CrSb2
Bandgap: 0.16 eV

LaAuSb2
Bandgap: 0 eV

SrPt2Sb2
Bandgap: 0 eV

CaSb2
Bandgap: 0 eV

PtSb
Bandgap: 0 eV

U3Sb4Rh3
Bandgap: 0 eV

Sb0.4Bi0.6SeI
Bandgap: 1.34 eV

SbTeI
Bandgap: 1.28 eV

Pb5Sb8S17
Bandgap: 1.5 eV

Cu2.95SbSe4
Bandgap: 0.29 eV